Measured properties

ReB2 (P63/mmc, hexagonal ReB2 type, 295 K) was studied experimentally, and its elastic constant C44 equals 269 GPa.
GeO2 (P3121) was studied experimentally, and its elastic constant C44 equals 39 GPa.
As measured, Bi2Fe4O9 (Pbam, 295 K) is found to have an elastic constant C44 of 54 GPa.
As measured, CaMg2 (P63/mmc) is found to have an elastic constant C44 of 19 GPa.
Fe4.94Ni7.06 (Fm-3m) was studied experimentally, and its elastic constant C44 equals 112 GPa.
As measured, Tl (P63/mmc, 300 K) is found to have an elastic constant C44 of 7.3 GPa.
As measured, Cd (P63/mmc, at 300 K, by ultrasonic pulse-echo, on a single crystal) is found to have an elastic constant C44 of 20 GPa.
LiAl(SiO3)2 (C2/c) was studied experimentally, and its elastic constant C44 equals 98 GPa.
Fe (Im-3m, 0 K) was studied experimentally, and its elastic constant C44 equals 122 GPa.
As measured, CeB6 (Pm-3m) is found to have an elastic constant C44 of 78 GPa.
Y (P63/mmc) was studied experimentally, and its elastic constant C44 equals 24 GPa.
As measured, FeSi (P213, 300 K) is found to have an elastic constant C44 of 125 GPa.
PbMg0.333Nb0.667O3 (Pm-3m, cubic perovskite, 300 K) was studied experimentally, and its elastic constant C44 equals 68 GPa.
As measured, ZrC0.94 (Fm-3m) is found to have an elastic constant C44 of 159 GPa.
As measured, NaAl(SiO3)2 (C2/c) is found to have an elastic constant C44 of 88 GPa.
GaSb (F-43m, 300 K) was studied experimentally, and its elastic constant C44 equals 43 GPa.